Cu2EuGeSe4's band gap is 1.74 eV.

KH3(SeO3)2 is known to have a band gap of 4.88 eV.

PrMo6Se8 is a metal, with no band gap.

The conduction band of K4GeSe4 lies 2.46 eV above its valence band.

The accepted value for the band gap of Ag8SiSe6 is 0.97 eV.

Take the band gap of NaAsSe2 to be 1.87 eV.